Pb₃Nb₄O₁₃'s band gap is 2.95 eV. Take the band gap of burnt lime to be 7.0 eV. Titanyl fluoride (TiOF₂)'s band gap is about 2.97 eV. The valence and conduction bands of dithallium trioxide (Tl₂O₃) are separated by 1.4 eV. The band gap of Sr₂V₂Se₃O₁₃ (2.96 eV) is narrower than that of potassium metavanadate (KVO₃) (3.1 eV). Magnesium dititanate (MgTi₂O₅) is known to have a band gap of 3.6 eV. Samarium oxide (Sm₂O₃) exhibits a band gap of 5.0 eV. The conduction band of KBiFe₂O₅ lies approximately 1.6 eV above its valence band. The accepted value for the band gap of RbNdTa₂O₇ is 4.54 eV.